The band gap of CoTa₂ is 0 eV, as it is metallic.

Another example is TaIrGe, with a band gap of around 1.64 eV.

The band gap of Na₂Ta₄O₁₁ is approximately 4.3 eV.

The conduction band of Ba₅Ta₄O₁₅ lies 3.9 eV above its valence band.

For GaTaO₄, the band gap is 4.61 eV.

Ta₄Pd₃Te₁₆ has a band gap of 0 eV. It is a metal.

Another example is NaTaO₃, with a band gap of 4.0 eV.

CrTaO₄ has a wider band gap (2.82 eV) than K₇TaAs₄ (1.8 eV).

The band gap of RhTa is 0 eV, as it is metallic.